Laboratory data

CaMoO4 (I41/a): Change of the band gap of scheelite CaMoO4 per GPa of hydrostatic pressure (not biaxial strain): the linear term of a quadratic fit from 0 to 13.9 GPa, Eg = 4.50 - 0.008 P + 0.00019 P^2 (eV, P in GPa). Negative means the gap narrows under compression by measurement -> value -8 1e-3 eV/GPa
CdS (Fm-3m): Pressure coefficient dEg/dP of the indirect band gap of rock-salt (NaCl-structured) CdS, linear up to about 55 GPa; negative means that the gap narrows under compression (applied pressure, not biaxial strain) by measurement -> value -5.7 1e-3 eV/GPa